Values from experiment

- UGeS (P4/nmm, powder): unit cell (experimental) a = 3.82 Å
- ZrHg3(SCl3)2 (P21/c): unit cell (experimental) a = 6.622 Å, c = 12.908 Å
- LiCo0.7Al0.3O2 (R-3m): unit cell (experimental) a = 2.811 Å, c = 14.099 Å
- Nb0.7Ta0.3Se2 (P63/mmc): unit cell (experimental) a = 3.442 Å, c = 12.56 Å
- C3H4N2O (P212121, 173 K): unit cell (experimental) a = 5.102 Å
- ZrGeTe (P4/nmm, tetragonal ZrSiS-type): unit cell (experimental) a = 3.866 Å, c = 8.599 Å
- FeGa3 (P42/mnm): unit cell (experimental) a = 6.266 Å, c = 6.559 Å
- LaNi2B2C (I4/mmm): unit cell (experimental) c = 9.822 Å